How wide is the bandgap in Cs2FeAgCl6? It's 1.55 eV. For SmOCl, E_g = 4.74 eV. For Sr3Fe2Cl2O5, E_g = 2.2 eV. With a bandgap of approximately 2.0 eV, VOCl is a semiconductor. CoCl2 is a wide-gap material with a bandgap of 3.35 eV. TlCl is known to have a bandgap of around 3.2 eV. With a bandgap of 2.54 eV, Hg7InS6Cl5 is a semiconductor. The valence and conduction bands of HfNCl are separated by 3.5 eV. Nd3WO6Cl3 exhibits a bandgap of approximately 3.66 eV. The accepted value for the bandgap of CsPbBr1.8Cl1.2 is around 2.53 eV.